BaHg (Pm-3m, polycrystal) was studied experimentally, and its melting point equals 1095 K.

As measured, PbMoO4 (I41/a, powder) is found to have a melting point of 1340 K.

LiBr (Fm-3m) was studied experimentally, and its melting point equals 823.1 K.

As measured, C14H14N4O4 (P21/c) is found to have a melting point of 417 K.

TlF (I4/mmm) was studied experimentally, and its melting point equals 595 K.

As measured, Cu7PS6 (F-43m) is found to have a melting point of 1327 K.

As measured, C12H30I4N2 (C2/m) is found to have a melting point of 473 K.

Ag2Sc (I4/mmm) was studied experimentally, and its melting point equals 1428 K.

As measured, YNi (Pnma, polycrystal) is found to have a melting point of 1343 K.

PrBi (Fm-3m, roughly) was studied experimentally, and its melting point equals 2070 K.

Bi2S3 (Pnma) was studied experimentally, and its melting point equals 1050 K.

As measured, Tl9BiTe6 (I4/mcm) is found to have a melting point of 830 K.

As measured, Zr2Ni (I4/mcm) is found to have a melting point of 1393 K.

CaAl2 (Fd-3m) was studied experimentally, and its melting point equals 1352 K.

As measured, C3H5N2OBr (P21/c) is found to have a melting point of 394 K.

As measured, CdGeAs2 (I-42d) is found to have a melting point of 943 K.